- Bi (R-3m): Formation entropy of one Bi vacancy in pure rhombohedral Bi, in units of Boltzmann's constant (positive means entropy rises), from the equilibrium defect concentration between 50 and 260 C, assuming the defects are monovacancies: value (experimental) 0.3 k_B